Band gap
- LaRhSi₃: 0 eV
- CuLaPbS₃: 1.5 eV
- LaCo₂P₂: 0 eV
- La5Cu6.33O4S7: 2.0 eV
- LaOI: 4.82 eV
- LaGe: 0 eV